| Compound | $E_g$ (eV) |
|---|---|
| Cs2BiAgCl6 | 2.77 |
| bismuth telluride bromide | 0.62 |
| Bi0.6Sb1.4Te3 | 0.18 |
| CsCu2Br3 | 3.89 |
| lithium bromide | 7.6 |
| Cs3Bi1.34Sb0.66Br9 | 2.49 |
| CuSe3Br | 2.0 |
| CsSnCl0.3Br2.7 | 1.87 |
| copper(I) bromide (CuBr) | 2.99 |
| thallium monobromide (TlBr) | 2.68 |